Measured properties

composition & method & value [at.% Nb] \\
\hline
AlFe (Pm-3m): Approximate solid solubility limit of Nb in B2 Fe-Al, from a phase-equilibrium study by Prymak and Stein (temperature and Al content not quoted) & experiment & 3 \\